MnS2's band gap is approximately 2.0 eV.

Mn2CoGa is metallic, so its band gap is 0 eV.

The band gap is 3.44 eV in CaMnGe2O6, against 2.24 eV in Mn0.5Cd0.5S.